Cs2SnP2Se6 (Eg = 2.06 eV) is a semiconductor.

The accepted value for the band gap of Cs3Bi2Cl9 is about 3.28 eV.